| Crystal | Gap (eV) |
|---|---|
| ThO2 | 5.75 |
| Al0.2Ga1.8O3 | 4.79 |
| CsZr0.5W1.5O6 | 3.5 |
| LaGaO3 | 4.4 |